| Crystal | Energy gap (eV) |
|---|---|
| SrO | 5.8 |
| YCuOSe | 2.58 |
| Hg2Ta2O7 | 1.8 |
| BiCuTeO | 0.4 |
| Sr2NiWO6 | 3.17 |
| NaTaO3 | 4.0 |
| Rb2HC3N3O3 | 4.96 |
| Ni3V2O8 | 2.29 |
| Ba3Si6O12N2 | 5.25 |
| In2O3(ZnO)3 | 2.6 |